Table 3. Band gap of some solids
Material	E_g (eV)
Ca3N2	1.55
NaScTe2	1.2
NaSbSe2	1.3
NaSb3F10	5.0
Cs2NaFeCl6	2.07
Na2MgPb	0